EuErCuSe3 and Cs6Sn2Se4(PSe5)2 have band gaps of 1.79 and 2.09 eV, respectively.